| Material | $E_g$ (eV) |
|---|---|
| CeNiGe3 | 0 |
| La3Ni4P4O2 | 0 |
| LaMgNi4 | 0 |
| NdNiO3 | 0.2 |
| BiNiO3 | 1.1 |
| NiCr2O4 | 1.8 |
| NiNb3S6 | 0 |
| TlNi2S2 | 0 |
| LiNiO2 | 0.4 |
| CeNiIn4 | 0 |